The bandgap of In3Ir is 0 eV, as it is metallic. In0.7Ga0.3As exhibits a bandgap of about 0.58 eV. What is the bandgap of Pd2ZrIn? It has none, as it is a metal. The bandgap of InAs0.81P0.19 is approximately 0.56 eV.